Vanadium disilicide is a metallic conductor, and has no gap.

E_g(Ti0.9375V0.0625O2) = 2.91 eV.

OsV3 is metallic, so its gap is 0 eV.

Copper(II) orthovanadate is a semiconductor with a gap of about 2.0 eV.

YVSe2O8's gap is 2.7 eV.

For GeV4S8 (F-43m), E_g = 0.3 eV.